The accepted value for the energy gap of RuAsS is around 1.2 eV.

The energy gap of In0.82Ga0.18As is 0.54 eV.

AgAs2La is metallic, so its energy gap is 0 eV.

InAs0.81P0.19 is characterized by an energy gap of 0.56 eV.

RhAsSb is a narrow-gap material. Its energy gap is about 0.4 eV.

Consider GaAs0.25Sb0.75, which has an energy gap of about 0.68 eV.